La2MnNiO6 has a bandgap of approximately 1.4 eV. The bandgap in Ba3GeO amounts to 0.58 eV. What is the bandgap of Al2SiO5? It is 9.4 eV. For PbSbO2Br, E_g = 2.67 eV. Ag2O is known to have a bandgap of 1.2 eV. The accepted value for the bandgap of Sm4Se3O4 is 1.9 eV.